What is the band gap of La0.75Y0.25? It has none, as it is a metal.

La3Pd4Si4 is a metal, with no band gap.

La6Ni6P17 is metallic, so its band gap is 0 eV.

What is the band gap of B2Ir3La? It has none, as it is a metal.

LaOs4Sb12 has a band gap of 0 eV. It is a metal.

$E_g$(krypton) = 11.61 eV.